Some typical values of the energy gap are 0 eV for HfGe2, 0 eV for Ge3Rh5, 2.4 eV for Li2BaGeSe4 and 0.61 eV for Ge0.946Sn0.054.